CeRu3B2 is metallic, so its band gap is 0 eV.

For CeNbO4, the band gap is approximately 3.25 eV.

CeMg2 has no band gap: it is a metal.

CePt5 is a metal (E_g = 0 eV).

What is the band gap of CeRu2Ge2? It has none, as it is a metal.

Ce3Pt3Sb4 is known to have a band gap of 0.08 eV.